composition, source, value [fraction of Se sites (x in Cu2Ge(Se1-xTex)3)]
"Cu2GeSe3 (Imm2, polycrystal): Approximate solubility limit of Te on the Se sites of orthorhombic Cu2GeSe3, as x in Cu2Ge(Se1-xTex)3: powder X-ray diffraction of samples made in steps of 0.1 shows the lattice expanding as Te is added, with traces of Te and Cu2Te appearing at x = 0.4", measured, 0.3